Measured properties

Rb6AlSb3 (P21/m) by measurement -> unit cell 40.44 Å³ per atom
ErH10C5NO8 (P21, 290 K) by measurement -> unit cell 9.14 Å³ per atom
LiFeAs (P4/nmm, 300 K) by measurement -> unit cell a = 3.776 Å, c = 6.357 Å
NaErS2 (R-3m, powder, delafossite (alpha-NaFeO2 type), hexagonal setting, 300 K) by measurement -> unit cell a = 3.933 Å, c = 19.838 Å